Gap
- Li2O: 8.0 eV
- VOCl: 2.0 eV
- ScPO4: 7.2 eV
- C8H22N2O20: 4.01 eV
- FeVO4: 2.1 eV
- Ce2O3: 2.4 eV